| Compound | E_g (eV) |
|---|---|
| Ag2Ta4O11 | 3.9 |
| Li0.6Ag0.4GaS2 | 3.4 |